Experimental results

compound	value (lab-measured) [K]
ZrSiO4 (I41/amd): Van't Hoff slope B of the solubility of dilute Ti on the Si site of zircon, in log10(ppm Ti) = A + B/T with rutile and quartz at unit activity (ZrSiO4 + TiO2 = ZrTiO4 + SiO2). Negative means that replacing Si by Ti is endothermic; the enthalpy, -2.303 R B, is about +92 kJ per mole of Ti	-4800
NiS (R3m): Temperature of the structural transition of NiS from R3m millerite (stable below) to the NiAs-type P63/mmc phase (stable above), at ambient pressure	652
CeGa6Pd (P4/mmm): Néel temperature (antiferromagnetic order, Ce moments along c) at ambient pressure; it stays nearly unchanged under hydrostatic pressure up to 2.2 GPa	5.2
Ti (P6/mmm): Superconducting transition temperature of omega-Ti at 99 GPa, from the drop in electrical resistance; it rises with pressure, from about 3.5 K at 54 GPa	10.2
BaPbO3 (Imma, powder): Approximate temperature above which BaPbO3, on heating, changes from orthorhombic Imma (octahedral tilts a0b-b-) to tetragonal I4/mcm (a0a0c-); the transition is discontinuous (first order)	573
AlNi (Pm-3m, polycrystal): Néel temperature of the antiferromagnetic component of B2 NiAl with 10% of the Al replaced by Mn (a ferromagnetic component coexists)	26
Cu2Te2Cl2O5 (P-4, powder): Néel temperature (incommensurate antiferromagnetic order) of Cu2Te2O5Cl2 with 52% of the Cl replaced by Br, down from 18.2 K without Br	15.9
GdMnSi (P4/nmm, polycrystal): Curie temperature (onset of spontaneous magnetisation) of GdMn0.6Fe0.4Si, ferrimagnetic GdMnSi with 40% of its Mn replaced by Fe; up from 316 K without Fe	335
SbSI (Pnma): Approximate ferroelectric Curie temperature (weak transition) with 20% of Sb replaced by Bi, down from about 300 K in pure SbSI	100
BaTiO3 (Pm-3m): Ferroelectric Curie temperature (cubic paraelectric above, tetragonal ferroelectric below) of Ba1-xCaxTiO3 with x = 0.08 of the Ba replaced by Ca, up from 403 K in undoped BaTiO3; it falls again at higher x	410
Fe (Im-3m): Ferromagnetic Curie temperature of disordered bcc (A2) iron with 18 at.% Al; it falls as Al is added	967
MoTe2 (P21/m): Temperature of the structural transition from monoclinic 1T' to polar orthorhombic Td stacking in undoped MoTe2 (x = 0 reference of a MoTe2-xSex series); mean of the resistivity kinks on cooling (247 K) and heating (257 K)	252
Ti (Im-3m): Temperature of the structural transition of pure Ti from bcc (beta, stable above) to hcp (alpha, stable below) on cooling, extrapolated to zero cooling rate	1160
Sr2Fe2S2OF2 (I4/mmm, powder): Néel temperature of undoped Sr2F2Fe2OS2 from the peak in magnetic susceptibility, below which the Fe spins order antiferromagnetically within each Fe plane (two-dimensional, non-collinear two-k spin-vortex order); the heat capacity peaks at 107 K	110
Mn3Ga (P63/mmc, nanostructure): Approximate temperature at which tetragonal D022 (I4/mmm) Mn3Ga transforms on heating to hexagonal D019 (P63/mmc); the tetragonal phase is the one stable below it	800
V2O3 (R-3c): Neel temperature of the metallic antiferromagnetic (spin-density-wave) order in V2O3 with 10% of the V replaced by Ti	23